E_g(Sb2S3) = 1.7 eV. MgTi(NiSb)2 (E_g = 0.22 eV) is a narrow-gap material.